Ba2GdInSe5
Band gap: 2.24 eV

CeIn3
Band gap: 0 eV

BaSrInO3F
Band gap: 4.08 eV

CsIn0.33W1.67O6
Band gap: 3.5 eV